Reported measurements

When Sr3LaMn2O8 (I4/mmm, 295 K) is measured, the unit cell is a = 3.863 Å, c = 12.421 Å.
Researchers measured Hf6CoBi2 (P-62m, polycrystal) and found that its unit cell is a = 7.778 Å, c = 3.626 Å.
When Ho (P63/mmc) is measured, the unit cell is a = 3.577 Å, c = 5.616 Å, 31.12 Å³ per atom.
Researchers measured NH4N3 (Pmna) and found that its unit cell is a = 8.898 Å.
Researchers measured Bi7Te3 (R-3m, powder) and found that its unit cell is a = 4.473 Å.
Researchers measured C10H7N (P-1, 293 K) and found that its unit cell is 9.23 Å³ per atom.
When SiPt (Pnma) is measured, the unit cell is b = 3.587 Å.
Researchers measured MgSiO3 (Pbca) and found that its unit cell is a = 5.178 Å, b = 18.21 Å, c = 8.812 Å, 10.39 Å³ per atom.
Researchers measured CaPtO3 (Cmcm) and found that its unit cell is a = 3.126 Å, b = 9.92 Å, c = 7.351 Å.
When La2Ti2SiO9 (C2/m) is measured, the unit cell is a = 17.029 Å, b = 5.742 Å, c = 7.631 Å.
When ZrAs2 (Pnma, powder, orthorhombic Pnma, Pnma setting) is measured, the unit cell is a = 6.802 Å, b = 3.689 Å, c = 9.031 Å.
Researchers measured ZrP2C3NO6F (P-1, 298 K) and found that its unit cell is 16.52 Å³ per atom.
Researchers measured BaNi2As2 (I4/mmm, ThCr2Si2-type tetragonal, 300 K) and found that its unit cell is a = 4.147 Å, c = 11.619 Å.
When Sr2CoO2Br2 (I4/mmm, powder) is measured, the unit cell is a = 4.089 Å, c = 16.408 Å.
When C4H7O4N (P21) is measured, the unit cell is 8.42 Å³ per atom.
When Al3Pb5F19 (P-1) is measured, the unit cell is 13.59 Å³ per atom.
Researchers measured Mg2C3 (Pnnm, powder) and found that its unit cell is c = 3.728 Å.
When Gd3Fe5O12 (Ia-3d) is measured, the unit cell is a = 12.44 Å, 12.03 Å³ per atom.
When CdTe (P63mc) is measured, the unit cell is a = 4.57 Å, c = 7.47 Å.
Researchers measured Tb3Mg0.5SiS7 (P63) and found that its unit cell is a = 9.895 Å, c = 5.626 Å.
Researchers measured CaSiO3 (P21/c) and found that its unit cell is 13.22 Å³ per atom.
Researchers measured ZnV2O4 (Fd-3m, powder) and found that its unit cell is a = 8.408 Å.
When Ba2ScO3FeAs (P4/nmm, powder, tetragonal Sr2GaO3CuS type, 297 K) is measured, the unit cell is a = 4.127 Å, c = 16.8 Å.
When CdH2SeO4 (Pnma, 293 K) is measured, the unit cell is a = 13.18 Å, b = 5.89 Å, c = 5.056 Å, 12.27 Å³ per atom.
Researchers measured CuH6C2O7 (Pcca, 294 K) and found that its unit cell is a = 9.76 Å, b = 6.601 Å, c = 10.5 Å, 10.57 Å³ per atom.
Researchers measured Rb3Mo2HCO13 (Pca21, 93 K) and found that its unit cell is a = 11.472 Å, b = 6.208 Å, c = 16.633 Å, 14.81 Å³ per atom.
When BaGaSiH (P3m1, powder) is measured, the unit cell is a = 4.293 Å, c = 5.186 Å.
Researchers measured NaC6O8N2H14Cl3 (P-1, 200 K) and found that its unit cell is 10.90 Å³ per atom.
When C2H3ON6 (P21, 150 K) is measured, the unit cell is 10.09 Å³ per atom.
When Ca2Ta2O7 (Fd-3m) is measured, the unit cell is a = 10.37 Å, 12.67 Å³ per atom.
Researchers measured C12H13F3N2O5 (P1, 293 K) and found that its unit cell is 9.79 Å³ per atom.
When Cu3Bi(SeO3)2O2I (Pmmn, orthorhombic Pmmn, 300 K) is measured, the unit cell is a = 6.436 Å, b = 9.751 Å, c = 7.377 Å.